What is the band gap of Pb0.94Ge0.06Se? It is around 0.28 eV. Consider ScNb(PbO3)2, which has a band gap of 3.2 eV. Pb2Nb2Se4O15 (Eg = 3.15 eV) is a wide-gap material. What is the band gap of Na2MgPb? It has none, as it is a metal. How wide is the band gap in lead iodide? It's 2.32 eV. PbMo6Se8 is a metal, with no band gap.